[lab-measured] Co2MnSi (Fm-3m, from 5 to 400 K, from magnetisation by Bloch's law, on a single crystal): spin stiffness = 466 meV Å²